Measured properties

C6H7O3F (P212121, 150 K) | measured | unit cell a = 6.27 Å, b = 7.68 Å, c = 12.2 Å, 8.6 Å³ per atom